The conduction band of Cu2GeS1.2Se1.8 lies approximately 1.26 eV above its valence band. Ga0.2In1.8Se3 possesses a gap of about 1.98 eV. Ga2Se0.6Te2.4 is a semiconductor whose gap is 1.2 eV. With a gap of about 2.1 eV, diarsenic triselenide is a semiconductor. The gap of Ag6HgSiSe6 is about 1.0 eV. For Ag2ZrF2(SeO3)2, the gap is about 3.12 eV.